The valence and conduction bands of NaK3Sn3Se8 are separated by around 2.2 eV. K2Hg6S7 has a band gap of around 1.51 eV. KBiFe2O5 (E_g = 1.6 eV) is a semiconductor. KZn2BO3Br2 (E_g = 5.93 eV) is an insulator. Muriate of potash's band gap is 8.5 eV. Consider KAg2PS4, which has a band gap of about 2.92 eV.